SrBi2Ta2O9 is a wide-gap material. Its bandgap is about 4.0 eV.

Consider Sr2CaTeO6, which has a bandgap of 3.75 eV.

SrRu4Sb12 has a bandgap of 0 eV. It is a metal.

Take the bandgap of SrCdSnSe4 to be approximately 1.54 eV.

K2SrTa2O7 is known to have a bandgap of approximately 3.8 eV.

It takes approximately 1.45 eV to lift an electron across the bandgap of Sr0.25Pb1.75GeSe4.

Sr2YTaO6's bandgap is 4.7 eV.

SrZnGeS4 possesses a bandgap of approximately 3.63 eV.

Sr2NiWO6 has a wider bandgap (3.17 eV) than Sr2PbO4 (1.75 eV).